Table 2. Band-gap energy of some solids
Material	E_g (eV)
PRuTi	0
B₂Ru₃Th	0
RuSi	0.26
Ru	0